CeNi2Si2 is metallic, so its energy gap is 0 eV.

For YNi4B, the energy gap is zero.